Reported measurements

LaFe12B6 (R-3m, for Fe) was studied experimentally, and its ordered moment equals 0.43 μB.
As measured, Co2Ti0.4V0.6Al (Fm-3m, for Co) is found to have an ordered moment of 0.68 μB.
Sr2FeClO3 (P4/nmm, at 4 K, by neutron diffraction, on a powder, for Fe) was studied experimentally, and its ordered moment equals 3.93 μB.
As measured, Sr2Cr3(AsO)2 (I4/mmm, powder, for Cr, 4 K) is found to have an ordered moment of 2.19 μB.